For Mg(SbO₃)₂, the band gap is approximately 4.05 eV. MgPtSi is metallic, so its band gap is 0 eV. Consider strontium magnesium disilicate, which has a band gap of 7.0 eV. With a band gap of around 2.3 eV, Mg(ScSe₂)₂ is a semiconductor. What is the band gap of CeMg₃? It has none, as it is a metal. MgZn₅ has a band gap of 0 eV. It is a metal. The accepted value for the band gap of magnesium ditantalate is about 4.28 eV. The accepted value for the band gap of magnesium germanium phosphide (MgGeP₂) is about 2.0 eV. Magnesium titanate is a wide-gap material whose band gap is 3.7 eV. The accepted value for the band gap of Mg(ScS₂)₂ is approximately 3.0 eV.